Some typical values of the band gap are 1.5 eV for NiGa2S4 and 1.68 eV for Mg2NiH4.